Measured properties

formula	unit cell (measured)
SrMnO3 (Pm-3m, powder, cubic perovskite)	a = 3.804 Å
U2Si3Ni (P6/mmm)	a = 3.979 Å, c = 3.946 Å